LuRh4B4 is metallic, so its band gap is 0 eV. Ge13Lu3Ru4 is a metal (E_g = 0 eV).